What is the forbidden gap of LaOs2? It has none, as it is a metal.

Lanthanum oxyiodide (LaOI) is known to have a forbidden gap of 4.82 eV.